| Compound | Gap (eV) |
|---|---|
| Bi2Mo0.94W0.06O6 | 2.56 |
| NaBiMoWO8 | 3.24 |